Table 5. Band gap of some solids
Material	Eg (eV)
CaAs3	0.17
CdSnSBr2	2.72
Zn0.07Cd0.93S	2.5
Eu(CdP)2	1.23
Cd4SiSe6	1.95
K2CdSnS4	2.2